For In4Se3, the gap is 0.65 eV.

The gap in Tl4SiSe4 amounts to 1.7 eV.

Cu2GeS1.8Se1.2 is characterized by a gap of 1.43 eV.

What is the gap of SnSe2? It is 1.0 eV.

The gap in Tl2Hg3Se4 amounts to about 1.57 eV.

SnSe0.8Te0.2 is a semiconductor whose gap is 0.6 eV.